Table 5. Band gap of some solids
Material	E_g (eV)
WC	0
Bi2Mo0.94W0.06O6	2.56
Cs2WO1.3Cl4.7	1.35
Ba2CoWO6	2.46
SnWO4 (α)	1.7
Sr2NiWO6	3.17